The accepted value for the bandgap of Fe₂TiO₄ is 2.12 eV.

K0.8Ti1.73Li0.27O4 (E_g = 3.79 eV) is a wide-gap material.